Experimental results

formula & method & ordered moment [μB] \\
\hline
CeAuGe (P63mc, powder, for Ce) & experiment & 1.1 \\
UTeAs (I4/mmm, powder, for U, 4.2 K) & experiment & 1.59 \\